Reported measurements

- TmZn2 (Imma): unit cell (experimental) a = 4.433 Å, b = 6.949 Å, c = 7.597 Å, 19.50 Å³ per atom
- TiRe (Pm-3m): unit cell (experimental) a = 3.118 Å, 15.16 Å³ per atom
- Ce2GaRh2 (Cmce, 295 K): unit cell (experimental) a = 5.851 Å, b = 9.618 Å, c = 7.487 Å
- TlFe3H6S2O14 (R32, 183 K): unit cell (experimental) a = 7.323 Å, c = 17.61 Å, 10.48 Å³ per atom
- Fe1.4Co0.6B (I4/mcm, tetragonal CuAl2-type): unit cell (experimental) a = 5.084 Å, c = 4.228 Å
- YBa2Cu4O8 (Cmmm, ceramic, orthorhombic Y124, Ammm, Ammm setting): unit cell (experimental) a = 3.842 Å, c = 27.235 Å
- Ni8Ge2B3 (Pmmn): unit cell (experimental) a = 2.96 Å, b = 14.74 Å, c = 6.112 Å, 10.26 Å³ per atom
- KNp2Se6 (Immm, 296 K): unit cell (experimental) a = 4.038 Å, b = 5.525 Å, c = 21.558 Å, 26.72 Å³ per atom
- RbMnAs (P4/nmm, powder, 10.6 K): unit cell (experimental) c = 8.064 Å
- KMnCuTe2 (I4/mmm): unit cell (experimental) a = 4.311 Å, c = 14.936 Å
- CeMoBrO4 (Pc, 296 K): unit cell (experimental) 16.33 Å³ per atom
- CaSiPt (Pnma): unit cell (experimental) a = 7.115 Å, b = 4.336 Å, c = 7.232 Å
- CsPbCO3F (P-6m2, 293 K): unit cell (experimental) a = 5.389 Å, c = 5.107 Å, 18.35 Å³ per atom
- LiLuF4 (I41/a): unit cell (experimental) a = 5.13 Å, c = 10.55 Å
- CoSe (P4/nmm, powder, 3 K): unit cell (experimental) a = 3.716 Å, c = 5.275 Å
- NdRhO3 (Pnma, powder): unit cell (experimental) a = 5.755 Å, b = 7.772 Å, c = 5.376 Å
- KUF6 (C2/m, powder, 295 K): unit cell (experimental) a = 11.486 Å
- C4H2O4Pb (P-1, 293 K): unit cell (experimental) 11.03 Å³ per atom
- Cr2FeTe4 (C2/m, powder, 295 K): unit cell (experimental) c = 6.814 Å
- NiC6O4N2H5 (P21212, 293 K): unit cell (experimental) a = 6.583 Å, b = 15.422 Å, c = 7.892 Å, 11.13 Å³ per atom
- SmI3 (R-3, powder, BiI3-type, hexagonal setting, 250 K): unit cell (experimental) a = 7.635 Å, c = 20.871 Å
- Sr2Cr3As2O2 (I4/mmm, powder, 298 K): unit cell (experimental) a = 4.008 Å, c = 18.821 Å
- NaBiO3 (R-3, powder): unit cell (experimental) a = 5.567 Å, c = 15.989 Å
- ScPt (Pm-3m): unit cell (experimental) a = 3.268 Å
- Cs2CuCl2.5Br1.5 (I4/mmm, tetragonal layered, 295 K): unit cell (experimental) a = 5.266 Å, c = 16.666 Å
- AgC5O4N2H6Cl (P-1, 113 K): unit cell (experimental) 11.17 Å³ per atom
- Y2InSbO7 (Fd-3m, 295 K): unit cell (experimental) a = 10.432 Å
- Cr2TeO6 (P42/mnm, powder, 4 K): unit cell (experimental) a = 4.545 Å, c = 8.995 Å
- Dy2Au2In (P4/mbm): unit cell (experimental) c = 3.739 Å
- EuCd2P2 (P-3m1, trigonal CaAl2Si2-type, 298 K): unit cell (experimental) a = 4.325 Å, c = 7.177 Å
- C15H10FNO2 (P21/c, 110 K): unit cell (experimental) 9.78 Å³ per atom
- SrNi2As2 (I4/mmm, ThCr2Si2-type tetragonal, 300 K): unit cell (experimental) a = 4.154 Å, c = 10.29 Å